Pm is metallic, so its band gap is 0 eV.

For Pd₂Se, the band gap is zero.

PdRhO₂ has a band gap of 0 eV. It is a metal.

It takes approximately 0.4 eV to lift an electron across the band gap of palladium diselenide (PdSe₂).